Na0.75Cu0.25In5S8 is a semiconductor whose gap is about 1.85 eV.

The valence and conduction bands of Cu3Cd2In3S8 are separated by 1.43 eV.